Values from experiment

Q: What unit cell has been measured for Tl0.75Cu0.25Ba2Ca3Cu4O11 (P4/mmm, ceramic, tetragonal 1234 layered cuprate)?
A: a = 3.848 Å, c = 19.08 Å.

Task: give the experimental result for K2Cr3As3 (P-6m2, hexagonal quasi-one-dimensional, 300 K).
Answer: unit cell a = 9.983 Å, c = 4.23 Å

Q: What unit cell has been measured for Pt0.483Ru0.517 (Fm-3m)?
A: a = 3.862 Å.

Task: give the experimental result for C32H22O2 (P21/c, 100 K).
Answer: unit cell a = 5.729 Å

Q: What unit cell has been measured for Cs2TiCu2Se4 (P42/mcm, 153 K)?
A: c = 14.234 Å.

Q: What unit cell has been measured for PrW2O9 (P21/m, 296 K)?
A: 14.64 Å³ per atom.

Task: give the experimental result for Ti2Al5Cu (Pm-3m).
Answer: unit cell a = 3.917 Å

Task: give the experimental result for CuO (C2/c, powder, monoclinic (tenorite), 300 K).
Answer: unit cell a = 4.695 Å, b = 3.418 Å, c = 5.133 Å

Q: What unit cell has been measured for HoNiSn (Pnma, polycrystal)?
A: c = 7.64 Å.

Task: give the experimental result for VPt3 (I4/mmm, powder).
Answer: unit cell a = 3.839 Å

Q: What unit cell has been measured for Al2CuIr (Cmme, powder)?
A: b = 8.12 Å.

Q: What unit cell has been measured for In0.86Pd3.028Cu0.112 (I4/mmm)?
A: a = 4.119 Å, c = 7.263 Å.

Task: give the experimental result for Cr1.76Mo0.24B (I4/mcm).
Answer: unit cell a = 5.215 Å, c = 4.352 Å

Q: What unit cell has been measured for SmRhO3 (Pnma, 294 K)?
A: a = 5.757 Å, b = 7.708 Å, c = 5.323 Å, 11.81 Å³ per atom.

Task: give the experimental result for H2C3NO (Fdd2).
Answer: unit cell a = 15.044 Å, b = 32.288 Å, c = 5.288 Å, 11.47 Å³ per atom

Q: What unit cell has been measured for C7H5N (P21/c, 296 K)?
A: 9.51 Å³ per atom.

Q: What unit cell has been measured for SmCd2 (P-3m1)?
A: a = 4.979 Å, c = 3.458 Å, 24.75 Å³ per atom.

Task: give the experimental result for Cu0.9Zn0.1Cr2S4 (Fd-3m).
Answer: unit cell a = 9.849 Å

Q: What unit cell has been measured for LiNiCrF6 (P42/mnm)?
A: c = 9.027 Å.

Task: give the experimental result for Mg15Si2Ir5 (P42/n).
Answer: unit cell a = 13.717 Å, c = 8.73 Å, 18.67 Å³ per atom

Task: give the experimental result for CeLi0.63Sn2 (Cmcm, 200 K).
Answer: unit cell a = 4.512 Å, b = 18.234 Å, c = 4.441 Å

Task: give the experimental result for C10H9BrO2 (P-1, 123 K).
Answer: unit cell 10.37 Å³ per atom

Task: give the experimental result for NiHg2Sb2H24C6S6N6 (C2/c, 293 K).
Answer: unit cell 11.60 Å³ per atom

Task: give the experimental result for BaAuMg (Pnma).
Answer: unit cell c = 9.241 Å